| Crystal | E_g (eV) |
|---|---|
| YIn₃ | 0 |
| CoIn₈Y₂ | 0 |
| YS | 0 |
| Y₂NiMnO₆ | 1.68 |
| B₁₂Y | 0 |
| Y₂Cl₃ | 1.14 |
| BaYSi₄N₇ | 4.9 |
| Os₂Y | 0 |
| YSi₂ | 0 |
| IrOsY | 0 |